Band gap
- Nb21S8: 0 eV
- BaCdGeS4: 2.58 eV
- Pb2GeS4: 2.29 eV
- Na2In2SiS6: 3.27 eV
- BiSI: 1.63 eV
- ZnPS3: 3.4 eV